For CeNiSi2, the bandgap is zero. Ce3Br(SiS4)2 exhibits a bandgap of approximately 2.82 eV.